Lanthanum scandium oxide possesses an energy gap of 6.0 eV. Ru₂Sc has an energy gap of 0 eV. It is a metal. For ScV0.2P0.8O4, the energy gap is 4.18 eV. How wide is the energy gap in Ba3Sc1.5In0.5O5Cu2S2? It's approximately 2.8 eV. Sc₆RhTe₂ is a metal (Eg = 0 eV). The energy gap of Ba₃Sc₂Cu₂S₂O₅ is approximately 3.27 eV.